| Material | E_g (eV) |
|---|---|
| K10Zn4Ge4S17 | 3.34 |
| Zn4B6O13 | 5.8 |
| Cd0.9Zn0.1Te | 1.57 |
| Zn2NCl | 3.21 |
| ZnCr2Se4 | 1.28 |
| Ba3Zn6(TeO6)(Si2O7)2 | 4.4 |